Laboratory data

LaCrGe3 (P63/mmc, hexagonal BaNiO3-type, for Cr) was studied experimentally, and its ordered moment equals 1.22 μB.
MnCo2Ge (Fm-3m, for Co) was studied experimentally, and its ordered moment equals 0.93 μB.
LaFeO3 (Pnma, powder, for Fe, 110 K) was studied experimentally, and its ordered moment equals 4.4 μB.
As measured, SrMn2As2 (P-3m1, give or take 0.2, at 5 K, by neutron diffraction, on a single crystal, for Mn) is found to have an ordered moment of 3.6 μB.
As measured, ErCo2Si2 (I4/mmm, powder, for Er, 4.2 K) is found to have an ordered moment of 8.7 μB.
As measured, K2MnS2 (Ibam, orthorhombic K2MnS2 type, for Mn, 4 K) is found to have an ordered moment of 2.279 μB.
As measured, ZrFe2 (Fd-3m, for Fe, 4.2 K) is found to have an ordered moment of 2.11 μB.
As measured, K2FeCu3S4 (I4/mmm, powder, tetragonal ThCr2Si2 type, for Fe, 1.7 K) is found to have an ordered moment of 3.06 μB.
TaFe1.17Te3 (P21/m, for Fe, 5 K) was studied experimentally, and its ordered moment equals 2.1 μB.
ErSb (Fm-3m, powder, for Er) was studied experimentally, and its ordered moment equals 7 μB.
As measured, U2Pd2Sn (P4/mbm, for U) is found to have an ordered moment of 1.89 μB.
Sc2MnSe4 (Fd-3m, powder, for Mn, 1.25 K) was studied experimentally, and its ordered moment equals 3.57 μB.